| Crystal | Energy gap (eV) |
|---|---|
| ScRuSi | 0 |
| B6Si | 0.5 |
| ZrSiO4 | 6.5 |
| YbRh2Si2 | 0 |
| LiGaSiS4 | 4.11 |
| CeNiSi2 | 0 |
| CaAl2Si2 | 0 |
| Ta3Si | 0 |
| Ge0.8Si0.2 | 0.86 |
| SrAlSi | 0 |